Measured properties

| formula | melting point [K], measured |
|---|---|
| BHO2 (Pnma) | 449 |
| BI3 (P63/m) | 323 |
| LiGaO2 (Pna21) | 1858 |
| LiTl (Pm-3m) | 781 |
| AgYb (Pm-3m) | 997 |
| ClS (Fdd2) | 197 |
| Hf5Ga3 (P63/mcm) | 2003 |
| PI3 (P63) | 334.4 |
| MoCl5 (C2/m) | 467 |
| KAgPSe3 (P21/c, powder) | 815 |
| HfO2 (Fm-3m) | 3083 |
| LuBi (Fm-3m) | 2093 |
| AlCe3 (Pm-3m) | 928 |
| PbClF (P4/nmm) | 874 |
| Gd2SO2 (P-3m1) | 2343 |
| C6H3I2NO3 (P-1) | 439 |